Ga0.938In0.062As0.059Sb0.941
Band gap: 0.64 eV

NaInS2
Band gap: 2.3 eV